Table 5. Forbidden gap of some solids
Material	E_g (eV)
CdTl₂Se₄	0.84
NaHfCuSe₃	1.3
PbS0.5Se0.5	0.33
Cu₂BaSiSe₄	2.62